composition	unit cell (experimental)
La(HO)3 (P63/m)	a = 6.55 Å, c = 3.85 Å
GeS2 (I-42d)	c = 9.14 Å
HfFeSi (Pnma, powder)	a = 6.33 Å
C3H9ClSi (P21/m, 157 K)	a = 6.29 Å, b = 7.74 Å, c = 6.75 Å
NbCl4F (P-1)	27.0 Å³ per atom
BaMgF4 (Cmc21, 200 K)	a = 4.12 Å, b = 14.5 Å, c = 5.82 Å, 14.5 Å³ per atom
Ti2In5 (P4/mbm)	a = 10 Å, c = 3 Å
TiO2 (P21/c)	8.7 Å³ per atom
KC10NF14 (C2/c, 100 K)	12.6 Å³ per atom
VNbTaMo (Im-3m)	a = 3.2 Å
Lu2Mn2O7 (Fd-3m)	a = 9.81 Å
CaH12CO9 (C2/c, 223 K)	8.2 Å³ per atom
K2Fe2H8C4Cl2O13 (Fdd2, 100 K)	a = 15.18 Å, b = 23.81 Å, c = 8.64 Å, 12.6 Å³ per atom
Ca5Ge3O11 (P-1)	13.6 Å³ per atom
Ca0.4799Mn0.02Gd0.3334Mo0.4999W0.5001O4 (I41/a, tetragonal scheelite)	a = 5.24 Å
TeCF3 (P21/c)	19.5 Å³ per atom
LaSeF (P4/nmm)	a = 4.14 Å, c = 7.15 Å
C15H9N2 (P-1, 295 K)	10.6 Å³ per atom
Li2SnH10O8 (P21/c, 100 K)	8.0 Å³ per atom
Ca3TaGa3Si2O14 (P321)	a = 8.11 Å, c = 4.99 Å, 12.4 Å³ per atom
U2Ir2In (P4/mbm)	a = 7.6 Å
C2H6N5Cl (P212121, 233 K)	a = 5.61 Å, b = 6.78 Å, c = 16.35 Å, 11.1 Å³ per atom
CePdCd (P-62m)	a = 7.68 Å
TlNbOBr4 (C2)	a = 13.05 Å, b = 4.03 Å, c = 7.71 Å
La3Co4Sn13 (Pm-3n)	a = 9.64 Å, 22.4 Å³ per atom
BaCo3P4O14 (P21/c, 293 K)	12.0 Å³ per atom
Li2MoF6 (P42212)	a = 4.69 Å, c = 9.19 Å, 11.2 Å³ per atom
Gd3CoNi (C2/m, 293 K)	a = 13.41 Å, b = 3.81 Å, c = 9.54 Å
C16H13NO2 (P-1, 150 K)	8.8 Å³ per atom
Ba4Nd2Cu2O9 (P-4n2)	a = 12.07 Å, c = 3.87 Å, 16.6 Å³ per atom
RbLi0.942Zn1.058O2 (I4/mmm)	a = 3.52 Å, c = 11.53 Å
La3Zn3Ge2SbO14 (C2)	13.5 Å³ per atom